Band gap
- CsGdZnS₃: 3.7 eV
- CuGa₃S₅: 2.4 eV
- Cu₂ZnGeS₄ (orthorhombic): 2.1 eV
- Na₂ZnSn₂S₆: 2.71 eV
- CsAgTeS₃: 2.4 eV
- CuGaSSe: 2.08 eV
- KBiS₂ (alloy): 1.23 eV
- Sm₄GaSbS₉: 2.23 eV
- nickel thiogallate: 1.5 eV
- sodium tetrathiostannate: 3.25 eV